Y3Ru2In4 (P-6, powder) | lab-measured | unit cell a = 8.03 Å, c = 3.664 Å
Pb3O2Cl0.81Br1.19 (Pnma) | lab-measured | unit cell a = 11.982 Å, b = 5.848 Å, c = 9.727 Å
La0.05Co4Sb11.6Sn0.4 (Im-3, filled skutterudite, 298 K) | lab-measured | unit cell a = 9.044 Å
LaCu2 (P6/mmm, powder, 300 K) | lab-measured | unit cell a = 4.346 Å, c = 3.82 Å
TmB2C2 (P4/mbm, polycrystal) | lab-measured | unit cell c = 3.477 Å
Si0.806Ge0.194B3 (Imma, 100 K) | lab-measured | unit cell a = 8.401 Å, b = 12.609 Å, c = 6.22 Å
MgY2Se4 (Fd-3m, powder) | lab-measured | unit cell a = 11.571 Å
NaNdP2H2CO7 (P21/c, 100 K) | lab-measured | unit cell 12.12 Å³ per atom
K3HS2O8 (C2/c, 293 K) | lab-measured | unit cell 14.21 Å³ per atom
Nb3Rh0.90Pd0.10 (Pm-3n) | lab-measured | unit cell a = 5.135 Å
WSe1.96Te0.02 (P63/mmc, doped, 2H, 298 K) | lab-measured | unit cell a = 3.286 Å, c = 12.977 Å
CuSbMo2O8 (C2/c) | lab-measured | unit cell 12.21 Å³ per atom